Laboratory data

CrSiTe3 (R-3, 5 K): Uniaxial magnetocrystalline anisotropy constant Ku at 5 K (positive: easy axis along c) of CrSiTe3 with about 17% of the Si replaced by Ge (Cr0.96Ge0.17Si0.82Te3); down from 11.49e4 J/m3 undoped by measurement -> value 10.28 1e4 J/m3